Some typical values of the band gap are 2.7 eV for zinc disulfide, 3.66 eV for Sr₂ZnO₂Cl₂, 2.14 eV for SrZnSnSe₄, 0.92 eV for zinc diarsenide, 3.4 eV for K₂ZnSe₂ and 1.58 eV for Cd0.877Zn0.123Te.